Reported measurements

Experiments find that Cu2CdGeS4 (Pmn21, Hall, 290 K) has a hole mobility of 15 cm²/(V s). Experiments find that AgBr (Fm-3m, Hall, 300 K) has a hole mobility of 2 cm²/(V s). Experiment gives Cu2HgGeTe4 (I-42m, polycrystal, Hall, 323 K) a hole mobility of 30 cm²/(V s). Experiment gives Sb1.85In0.15Te3 (R-3m, 3e+19 carriers per cm³, Hall, 300 K) a hole mobility of 156 cm²/(V s).